Bi3Fe is a metal (Eg = 0 eV). BiFeWO6 is characterized by a band gap of about 2.35 eV. SnBi2S4 has a 0.54 eV band gap. Take the band gap of BaBiClO2 to be 3.71 eV. Bi3Rh is a metal (Eg = 0 eV). LaBiSSeO is known to have a band gap of 0.5 eV.